NaLiZnS₂'s band gap is approximately 3.41 eV.

It takes about 4.9 eV to lift an electron across the band gap of Zn₃Pb₃TeP₂O₁₄.

The conduction band of ZnHg₃S₂Cl₄ lies about 2.65 eV above its valence band.

MnZnTe₂ is a semiconductor whose band gap is 2.0 eV.

ZnSe0.91Te0.09's band gap is 2.42 eV.

For YZnAsO, E_g = 1.9 eV.